Some typical values of the band gap are 1.1 eV for EuGa2Te4 and 3.8 eV for Sr2CdTeO6.